CuCd₂InSe₄ has a 1.05 eV band gap.

The accepted value for the band gap of CdAs₂ is 1.0 eV.